[measured] HoVO3 (Pnma): unit cell = a = 5.595 Å
[measured] ZrMn6Ge5Ga1 (P6/mmm, powder): unit cell = a = 5.15 Å, c = 8.159 Å
[measured] GdH6Se2NO11 (P212121, 293 K): unit cell = a = 6.251 Å, b = 7.094 Å, c = 20.747 Å, 10.95 Å³ per atom
[measured] Na6MnTe4 (P63mc): unit cell = a = 10.14 Å, c = 7.748 Å, 31.36 Å³ per atom
[measured] ZnS (P3m1): unit cell = a = 3.82 Å, c = 62.6 Å, 19.78 Å³ per atom
[measured] MnCu2SiS4 (Pmn21, 293 K): unit cell = a = 7.543 Å, b = 6.446 Å, c = 6.193 Å
[measured] CaNi12B6 (R-3m): unit cell = a = 9.528 Å, c = 7.407 Å, 10.22 Å³ per atom
[measured] Cs(FeSb)2 (I4/mmm): unit cell = a = 4.074 Å, c = 14.838 Å